Mg₂Cu has a band gap of 0 eV. It is a metal.

Copper manganese tin selenide (Cu₂MnSnSe₄) and Cu2GeS0.6Se2.4 have band gaps of 0.88 and 1.07 eV, respectively.

Consider CuLa₃GeS₇, which has a band gap of 2.57 eV.

Cu0.8Ag0.2In5S8 has a wider band gap (1.34 eV) than ZnCu1.6Ag0.4SnSe4 (0.95 eV).